| Crystal | Forbidden gap (eV) |
|---|---|
| LaMg | 0 |
| LaRuSn₃ | 0 |
| KLaGeS₄ | 3.4 |
| LaHfO₂N | 3.35 |
| La₂S₃ | 2.8 |
| LaNi₂ | 0 |
| LaPt₂ | 0 |
| LaI₂ | 0 |
| La₃AsS₅Br₂ | 2.83 |
| LaAl₂Ge₂ | 0 |